Measured properties

KNbSe2 (P63/mmc) by measurement -> unit cell a = 3.48 Å, c = 17.04 Å, 22.3 Å³ per atom
LaMgTl (P-62m) by measurement -> unit cell a = 7.81 Å, c = 4.78 Å, 28.1 Å³ per atom
YbNi4P2 (P42/mnm) by measurement -> unit cell a = 7.05 Å, c = 3.59 Å, 12.7 Å³ per atom
KNb(CuS2)2 (Ama2, 295 K) by measurement -> unit cell a = 7.45 Å, b = 18.46 Å
Th2Cu (I4/mcm) by measurement -> unit cell c = 5.74 Å
C2H5N3O3 (Cc, 77 K) by measurement -> unit cell a = 9.4 Å, b = 3.67 Å, c = 12.75 Å
Co9Se8 (Fm-3m, nanostructure) by measurement -> unit cell a = 10.43 Å
C5H10O3N2 (P212121, 100 K) by measurement -> unit cell a = 7.47 Å, b = 9.49 Å, c = 9.72 Å, 8.6 Å³ per atom
C6H8N10O10 (P-1, 173 K) by measurement -> unit cell a = 6.71 Å, b = 6.77 Å, c = 8.14 Å
Ba8Ca8Tl7Cu12O39 (I4/mmm) by measurement -> unit cell a = 3.84 Å, c = 138.76 Å, 13.8 Å³ per atom
Nd2Ni5B4 (C2/m) by measurement -> unit cell a = 9.78 Å, b = 5.1 Å
Ce2CoIn8 (P4/mmm, polycrystal, 295 K) by measurement -> unit cell a = 4.64 Å
LaRu2B2 (F222, powder, LaRu2B2-type orthorhombic) by measurement -> unit cell a = 6.44 Å, b = 9.22 Å, c = 10.16 Å
Y2Ge2O7 (P43212, 295 K) by measurement -> unit cell a = 6.8 Å, c = 12.38 Å, 13.0 Å³ per atom
C32H22CuN8O4S4 (P1, 293 K) by measurement -> unit cell 11.7 Å³ per atom
Sr2PdO3 (Immm, powder, 295 K) by measurement -> unit cell b = 3.98 Å